For PtGa2, the band gap is zero.

(NH4)2PtI6 possesses a band gap of around 1.36 eV.

Consider PtAs2, which has a band gap of 0.5 eV.

GeLaPt is a metallic conductor, and has no band gap.

What is the band gap of PtSi? It has none, as it is a metal.

The conduction band of PrSF lies 2.6 eV above its valence band.